CuInS0.8Se1.2
Band gap: 1.09 eV

Pb₂VO₂(SeO₃)₂Cl
Band gap: 2.41 eV

Se0.5Te0.5
Band gap: 0.75 eV

MgGa₂Se₄ (I-4)
Band gap: 2.96 eV

Cu₂BaGeSe₄
Band gap: 1.88 eV

Li₅AlSe₄
Band gap: 3.65 eV